[lab-measured] C12H24Br2EuO6 (R3, 213 K): unit cell = a = 11.93 Å, c = 11.925 Å, 10.89 Å³ per atom
[lab-measured] IrF4 (Fdd2, powder, 296 K): unit cell = a = 9.25 Å
[lab-measured] AsS (P21/c, 293 K): unit cell = 24.90 Å³ per atom
[lab-measured] BaAu0.40Tl1.60 (Imma): unit cell = a = 5.14 Å, b = 8.317 Å, c = 8.809 Å
[lab-measured] H10C2N2O5 (P21212): unit cell = a = 8.035 Å, b = 10.309 Å, c = 3.795 Å, 8.27 Å³ per atom
[lab-measured] C5H4ON4 (C2/c, 123 K): unit cell = 9.99 Å³ per atom
[lab-measured] InPd3 (I4/mmm): unit cell = a = 4.1 Å, c = 7.476 Å
[lab-measured] Sr2NiO2Cl2 (I4/mmm, powder, 295 K): unit cell = a = 4.039 Å
[lab-measured] C6H9O4N5 (P-1, 298 K): unit cell = 9.39 Å³ per atom
[lab-measured] C7H7N2 (P-1, 110 K): unit cell = 9.45 Å³ per atom
[lab-measured] CH4N2S (Pmc21, 123 K): unit cell = c = 7.516 Å
[lab-measured] Nb2FeO6 (Pbcn): unit cell = a = 14.266 Å, b = 5.733 Å, c = 5.05 Å, 11.47 Å³ per atom